Measured properties

Q: What unit cell has been measured for BaSm2CuO5 (Pnma)?
A: a = 12.405 Å, b = 5.744 Å, c = 7.283 Å, 14.42 Å³ per atom.

Q: What unit cell has been measured for ZnS (F-43m, film)?
A: a = 5.406 Å.

Task: give the experimental result for Sr2CuTe0.1W0.9O6 (I4/m).
Answer: unit cell a = 5.43 Å, c = 8.42 Å

Q: What unit cell has been measured for SrNiO2 (Cmcm)?
A: a = 3.581 Å, b = 16.362 Å, c = 3.915 Å, 14.34 Å³ per atom.